TmSbPd is a narrow-gap material whose band gap is 0.09 eV.

LaPd2As2 is a metal (E_g = 0 eV).

What is the band gap of La7Pd3? It has none, as it is a metal.

Zr4Pd2O is metallic, so its band gap is 0 eV.